Researchers measured TbRh6Ge4 (P-6m2) and found that its unit cell is a = 7.127 Å.

Researchers measured Nd3AlN (Pm-3m, powder) and found that its unit cell is a = 4.941 Å.

When LuMoClO4 (P-1) is measured, the unit cell is a = 5.914 Å, c = 6.814 Å.

Researchers measured C8H9N3O (P-1, 200 K) and found that its unit cell is 9.58 Å³ per atom.

When CsErCdTe3 (Cmcm, 293 K) is measured, the unit cell is a = 4.463 Å, b = 16.812 Å, c = 11.706 Å, 36.59 Å³ per atom.

Researchers measured H11C6IN2O (P21/c, 140 K) and found that its unit cell is 11.19 Å³ per atom.

When Rb2SnI6 (Fm-3m) is measured, the unit cell is a = 11.6 Å, 43.36 Å³ per atom.

When SiBr4 (P21/c, 147 K) is measured, the unit cell is 33.91 Å³ per atom.